Bandgap
- RbBiS2: 1.36 eV
- copper disulphide: 0 eV
- AgLaSiS4 (P21/c): 3.33 eV
- diyttrium trisulfide: 2.58 eV
- Cu2MnGeS4: 2.21 eV
- strontium monosulfide: 4.1 eV
- gallium monosulfide: 2.5 eV
- germanium disulfide (GeS2): 3.4 eV
- Na6ZnS4: 3.47 eV
- iron(II) sulfide: 0.1 eV